FeSi4P4 (Eg = 1.18 eV) is a semiconductor.

GaAs0.4P0.6 is a semiconductor with an energy gap of approximately 2.1 eV.